Another example is rubidium hexachlorostannate(IV), with a band gap of approximately 4.42 eV. The band gap of Hg4BiS2Cl5 is 2.52 eV. For tungsten dioxydichloride, E_g = 2.8 eV. The conduction band of lanthanum chloride lies around 7.0 eV above its valence band. Thorium nitride chloride (ThNCl) possesses a band gap of 3.79 eV. What is the band gap of nickelous chloride (NiCl2)? It is 4.7 eV.